Table 8. Band gap of some solids
Material	Eg (eV)
Na2SrSnS4	3.12
Sr5Nb4O15	4.04